Measured properties

Task: give the experimental result for Co0.7Zn0.3Fe2O4 (Fd-3m).
Answer: highest zone-centre phonon 687 cm⁻¹

Task: give the experimental result for ZnGa2Se4 (I-42m).
Answer: highest zone-centre phonon 265.3 cm⁻¹

Q: What highest zone-centre phonon has been measured for GaP (F-43m)?
A: 364.8 cm⁻¹.

Q: What highest zone-centre phonon has been measured for BaSO4 (Pnma, 295 K)?
A: 1166 cm⁻¹.

Task: give the experimental result for CoO (Fm-3m, 295 K).
Answer: highest zone-centre phonon 335.2 cm⁻¹

Q: What highest zone-centre phonon has been measured for PdCrO2 (R-3m)?
A: 710 cm⁻¹.

Q: What highest zone-centre phonon has been measured for Cs3Bi2Br9 (P-3m1, few layer, 2 layers, trigonal layered perovskite)?
A: 192.4 cm⁻¹.

Q: What highest zone-centre phonon has been measured for ZrTe3 (P21/m, monoclinic ZrTe3, 300 K)?
A: 215 cm⁻¹.

Q: What highest zone-centre phonon has been measured for ZnS (F-43m, 16 K)?
A: 277.5 cm⁻¹.

Q: What highest zone-centre phonon has been measured for In0.13Ga0.87As (F-43m, 295 K)?
A: 265.5 cm⁻¹.

Task: give the experimental result for CeRu4Sb12 (Im-3, polycrystal).
Answer: highest zone-centre phonon 248 cm⁻¹

Q: What highest zone-centre phonon has been measured for S (Fddd, powder, orthorhombic S8)?
A: 470 cm⁻¹.

Q: What highest zone-centre phonon has been measured for BN (P63/mmc, hexagonal, AA' stacking)?
A: 1366 cm⁻¹.

Q: What highest zone-centre phonon has been measured for NbIrTe4 (Pmn21, orthorhombic Pmn2_1)?
A: 261.2 cm⁻¹.

Q: What highest zone-centre phonon has been measured for InSb (F-43m, 300 K)?
A: 179.5 cm⁻¹.

Q: What highest zone-centre phonon has been measured for NdOF (R-3m, powder, 1.7 K)?
A: 431.6 cm⁻¹.

Task: give the experimental result for NiWO4 (P2/c, monoclinic wolframite, 300 K).
Answer: highest zone-centre phonon 892 cm⁻¹

Task: give the experimental result for CaF2 (Fm-3m, fluorite).
Answer: highest zone-centre phonon 320 cm⁻¹

Task: give the experimental result for Sb2Se3 (Pnma, film, orthorhombic).
Answer: highest zone-centre phonon 210 cm⁻¹

Q: What highest zone-centre phonon has been measured for LiH (Fm-3m)?
A: 592 cm⁻¹.

Q: What highest zone-centre phonon has been measured for Li2TeS3 (P21/c, powder)?
A: 364 cm⁻¹.

Q: What highest zone-centre phonon has been measured for Si0.949Al0.051O1.984H0.019 (P42/mnm)?
A: 954.3 cm⁻¹.

Task: give the experimental result for NaCoO2 (R-3m, powder, alpha, three-layer hexagonal cell, 300 K).
Answer: highest zone-centre phonon 586.4 cm⁻¹

Task: give the experimental result for KBH4 (Fm-3m, powder, rock salt type, face-centred cubic).
Answer: highest zone-centre phonon 2305 cm⁻¹

Task: give the experimental result for ZnMn2O4 (I41/amd, ceramic, tetragonal spinel, 300 K).
Answer: highest zone-centre phonon 679 cm⁻¹

Q: What highest zone-centre phonon has been measured for BiMnO3 (C2/c, monoclinic distorted perovskite, 10 K)?
A: 628 cm⁻¹.

Task: give the experimental result for TaAs2 (C2/m, monoclinic, 10 K).
Answer: highest zone-centre phonon 286.3 cm⁻¹

Q: What highest zone-centre phonon has been measured for Cd(GaS2)2 (I-4)?
A: 363 cm⁻¹.

Task: give the experimental result for PbMoO4 (I41/a, powder, tetragonal wulfenite).
Answer: highest zone-centre phonon 876 cm⁻¹

Q: What highest zone-centre phonon has been measured for Ca(FeO2)2 (Pnma, 20 K)?
A: 661 cm⁻¹.

Task: give the experimental result for LiAlCl4 (Pmn21, powder, orthorhombic oP12, defect wurtz-stannite type).
Answer: highest zone-centre phonon 523 cm⁻¹

Task: give the experimental result for Mg2As0.8P1.2O7 (C2/m).
Answer: highest zone-centre phonon 1203 cm⁻¹